LaRhSi3 has no bandgap: it is a metal. Consider Ce6Si4S17, which has a bandgap of 2.56 eV. Al2SiO5's bandgap is 9.4 eV. Iridium trisilicide is metallic, so its bandgap is 0 eV. For chromium silicon tritelluride, the bandgap is 0.4 eV. What is the bandgap of pentatitanium trisilicide (Ti5Si3)? It has none, as it is a metal. The bandgap of Na2Ba6Si46 is 0 eV, as it is metallic. B6Si possesses a bandgap of 0.5 eV. The conduction band of Co(SiP)3 lies approximately 1.46 eV above its valence band. IrSiZr has a bandgap of 0 eV. It is a metal.